The bandgap of KHgSb is approximately 0.2 eV. The valence and conduction bands of K2Hg3Ge2S8 are separated by 2.7 eV. HgMg2 has a bandgap of 0 eV. It is a metal. Consider HgI2 (tetragonal), which has a bandgap of 2.13 eV. The bandgap is 2.22 eV in Hg3Se2Br2, against 0.2 eV in Cd0.277Hg0.723Te. BaHgSnSe4 (Eg = 1.98 eV) is a semiconductor. HgCl2 has a wider bandgap (4.4 eV) than HgS (2.0 eV). Tl2HgGeSe4 has a bandgap of 1.28 eV.